The band gap of LiNb0.75Ta0.25O3 is 4.1 eV. What is the band gap of Nb₅Si₃? It has none, as it is a metal. Ba₂YNbO₆ is a wide-gap material. Its band gap is around 3.8 eV. LiNb0.11Ta0.89O3 possesses a band gap of 4.01 eV. With a band gap of around 2.0 eV, NbBr₅ is a semiconductor. Take the band gap of NbS₂Cl₂ to be 1.89 eV.